| compound | value [eV per % O], measured |
|---|---|
| ZnSe (F-43m, 295 K): Approximate decrease of the band gap of ZnSe1-xOx at 295 K per 1% of Se atoms replaced by O, for x from 0 to 0.0135 (positive means the gap narrows) | 0.1 |